$E_g$(strontium yttrate) = 6.1 eV. SrGeOS2 exhibits a bandgap of 3.9 eV. Gallium phosphate (GaPO4) exhibits a bandgap of 7.1 eV. The conduction band of zinc ferrite (ZnFe2O4) lies about 1.9 eV above its valence band. What is the bandgap of Li2PdO3? It is around 2.29 eV. Consider RbPbCO3F, which has a bandgap of around 4.1 eV.